Values from experiment

Q: What Young's modulus has been measured for Lu3Al5O12 (Ia-3d)?
A: 287 GPa.

Task: give the experimental result for Fe0.983Ni2.007Mn0.009 (Fm-3m).
Answer: Young's modulus 178.3 GPa

Q: What Young's modulus has been measured for Y (P63/mmc)?
A: 63.5 GPa.

Q: What Young's modulus has been measured for BeO (P63mc, powder, 273 K)?
A: 386 GPa.

Task: give the experimental result for Ti0.65Al0.35N (Fm-3m).
Answer: Young's modulus 421 GPa

Task: give the experimental result for CuInSe2 (I-42d, polycrystal, 295 K).
Answer: Young's modulus 58.94 GPa

Q: What Young's modulus has been measured for V2AlC (P63/mmc, polycrystal)?
A: 277 GPa.

Q: What Young's modulus has been measured for Cu2CoSnSe4 (I-42m, polycrystal, 97% dense)?
A: 60.2 GPa.

Task: give the experimental result for Dy2O3 (Ia-3, polycrystal).
Answer: Young's modulus 169.1 GPa

Task: give the experimental result for CrSi2 (P6422).
Answer: Young's modulus 354.6 GPa